YFe₂Ge₂ is a metal, with no forbidden gap.

Another example is Cd₄GeSe₆, with a forbidden gap of 1.77 eV.